Table 3. Band gap of some solids
Material	E_g (eV)
LaS0.513Se0.487F	2.35
thorium nitride fluoride	3.0
LaFS0.81Se0.19	2.53
barium difluoride	10.59
YLF	10.3
iron monosilicide	0.06
ferric oxychloride	1.9
Ba3FeS4Cl	1.65
FeGeU	0
Lu0.5Sc0.5FeO3	1.75